Reported measurements

compound, source, highest zone-centre phonon [cm⁻¹]
Bi2Se3 (R-3m), experimental, 174.5
Sr3.5Ru(CN)3 (P63), experimental, 1634
"Mg0.73Fe0.27O (Fm-3m, rocksalt solid solution, 6 K)", experimental, 388.6
"BaMnO3 (P63/mmc, 300 K)", experimental, 660
"MgTiO3 (R-3, powder, 293 K)", experimental, 714
"Sb (R-3m, rhombohedral beta-phase (grey arsenic type))", experimental, 149.2
"Ca(OH)2 (P-3m1, powder, portlandite)", experimental, 3637
"Bi2Te2Se (R-3m, 8 K)", experimental, 157.7
"Sr2CdWO6 (P21/c, powder)", experimental, 824
"Ni2SiO4 (Fd-3m, spinel)", experimental, 849
"KRb2ScF6 (Fm-3m, 295 K)", experimental, 505
"LiInS2 (Pna21, at room temperature, by infrared reflectivity, on a single crystal)", experimental, 400
AsI3 (R-3), experimental, 216
"Li2CN2 (I4/mmm, powder)", experimental, 2035
CrPS4 (C2/m), experimental, 610
"Cs4PbBr6 (R-3c, film)", experimental, 126